Gap
- LaTa3O9: 3.87 eV
- Sr3GeOSe4: 3.52 eV
- strontium indium oxide: 3.6 eV
- LaBiFe2O6: 2.17 eV